How wide is the band gap in rubidium germanium trichloride (RbGeCl₃)? It's 3.9 eV. Plutonium beryllide (PuBe₁₃) has a band gap of 0 eV. It is a metal. With a band gap of 0.24 eV, plutonium monosulfide (PuS) is a narrow-gap material. PuGa₃ is a metal, with no band gap. Cu₃Pt is a metallic conductor, and has no band gap. BaPtP has no band gap: it is a metal.